NiSi (Pmmn, polycrystal, 295 K): Volume per atom of Pmmn NiSi under 44 GPa of quasi-hydrostatic pressure at room temperature, down from 11.626 A3 at zero pressure | experimental | value 9.75 A3/atom